| Crystal | $E_g$ (eV) |
|---|---|
| SrPd2As2 | 0 |
| SrSn(PO4)2 | 3.76 |